What is the band gap of YNiGe3? It has none, as it is a metal.

Y3Pd has no band gap: it is a metal.

Another example is Y6Si2.5S14, with a band gap of 2.4 eV.

Y0.667Cu3Ti4O12 is a semiconductor. Its band gap is 1.8 eV.

How wide is the band gap in YVSe2O8? It's approximately 2.7 eV.

With a band gap of approximately 3.65 eV, Cs2NaYI6 is a wide-gap material.